It takes around 0.4 eV to lift an electron across the band gap of FeGa2.634Al0.366. What is the band gap of CaFe2O4? It is 1.9 eV. What is the band gap of La(FeP)2? It has none, as it is a metal. With a band gap of about 0.1 eV, FeS is a narrow-gap material.